The bandgap is 2.8 eV in LaSF, against 1.66 eV in HfS1.36Se0.64.

What is the bandgap of Ag₅P(S₂Cl)₂? It is about 2.71 eV.

The bandgap is 3.18 eV in AgYSiS₄, against 2.38 eV in Yb₂S₃.

Cu2CdGeS0.8Se3.2 (E_g = 1.45 eV) is a semiconductor.

For Cu₆PS₅Cl, E_g = 2.22 eV.

The bandgap is 2.6 eV in Rb₂AgPS₄, against 0.9 eV in CuSnCrS₄.

The valence and conduction bands of Tl₂In₂SeS₃ are separated by around 2.19 eV.